Ca3Ti2O7
Bandgap: 3.94 eV

Sr0.95Ti0.95Cu0.05O3
Bandgap: 3.27 eV